| Material | Bandgap (eV) |
|---|---|
| Nb₂Ru₃ | 0 |
| CeRu₃B₂ | 0 |
| ruthenium tetraphosphide (RuP₄) | 0.38 |
| Nb0.6Ru0.4 | 0 |
| Pb2Ru2O6.5 | 0 |
| Ru₂Ge₃ (high-temperature) | 0.34 |
| RuSi0.5Ge0.5 | 0.2 |
| RuGe | 0.15 |
| YB₂Ru₃ | 0 |
| elemental ruthenium (Ru) | 0 |